The valence and conduction bands of Rb7Sb3Cl16 are separated by approximately 3.27 eV.

$E_g$(C16H24Cl4CuN2) = 2.53 eV.

$E_g$(C18H10Cl2O2S2) = 2.08 eV.

Consider CuSe2Cl, which has a bandgap of 1.45 eV.

Cs2SnCl6 is a wide-gap material. Its bandgap is 3.9 eV.

RbPb2Cl2Br3's bandgap is 3.62 eV.